| Crystal | E_g (eV) |
|---|---|
| CeIrIn5 | 0 |
| CsInTe2 | 2.16 |
| Ga0.6In0.4As | 0.9 |
| Rb2InP2S7 | 3.23 |